CaNi2
Band gap: 0 eV

FeNiSb6
Band gap: 0.16 eV